The band-gap energy is 2.71 eV for CsSnCl2.7Br0.3, 3.77 eV for Cs2SnCl4.25Br1.75, 1.9 eV for SnS1.6Se0.4, 0.11 eV for Pb0.83Sn0.17Se, 1.16 eV for ZrSnS3, 1.0 eV for tin diselenide, 0.08 eV for Ag2SnTe3, 1.63 eV for Cu2BaSnSe2S2, 3.96 eV for stannic iodate (Sn(IO3)4) and 0 eV for Zr5Sn3.